Cs₂MgSn₃Se₈ exhibits a bandgap of 1.92 eV. Mg2Ge0.2Si0.8 has a bandgap of approximately 0.79 eV. AgMg₃ is metallic, so its bandgap is 0 eV. The bandgap in Mg₃N₂ amounts to approximately 2.8 eV.